Sr2GaNbO6 is a wide-gap material. Its band gap is around 3.8 eV.

The conduction band of Ga2Se3 (sphalerite) lies 1.98 eV above its valence band.

What is the band gap of UGa3? It has none, as it is a metal.

GaP0.8As0.2 is known to have a band gap of 2.2 eV.

It takes 1.89 eV to lift an electron across the band gap of Ga0.85In0.15Se.

In0.93Ga0.07As is a narrow-gap material with a band gap of 0.48 eV.